NaSn0.5Mn0.5S2 exhibits a forbidden gap of 0.7 eV. For Mg0.375Mn0.625GeN2, Eg = 2.7 eV. For Lu₂NiMnO₆, Eg = 1.56 eV. For manganese arsenide (MnAs), the forbidden gap is zero. Manganous fluoride (MnF₂) is an insulator with a forbidden gap of approximately 9.0 eV. What is the forbidden gap of AuMn? It has none, as it is a metal. For MnAl₆, the forbidden gap is zero. Mn₃B₄ is a metallic conductor, and has no forbidden gap. Eu₂MnGe₂S₆O has a 2.34 eV forbidden gap. Take the forbidden gap of Sr2Ti0.6Mn0.4O4 to be around 1.8 eV.